Table 6. Bandgap of some solids
Material	E_g (eV)
Cs3ZnI5	4.33
InGaZnO4	3.5
K2ZnSe2	3.4
Zn2NCl	3.21